CsNdTa2O7 (Eg = 4.4 eV) is a wide-gap material. The band gap of Nd2Sn2O7 is approximately 3.5 eV. NdGa2 is a metal (Eg = 0 eV). Nd2SO2 is a wide-gap material with a band gap of 4.28 eV. For Nd2S3, the band gap is 2.65 eV. NbSe3 has a band gap of 0 eV. It is a metal. The accepted value for the band gap of RbPb2Nb3O10 is about 2.6 eV. Cu3NbS3.2Se0.8 is known to have a band gap of around 2.43 eV. How wide is the band gap in Ca2Nb2O7? It's 4.3 eV. It takes 1.8 eV to lift an electron across the band gap of K7NbAs4.